Cu2.05Mn0.98Sn0.99Se4 is known to have a band gap of 1.21 eV.

The accepted value for the band gap of Cu2ZnSnS1.84Se2.16 is around 1.27 eV.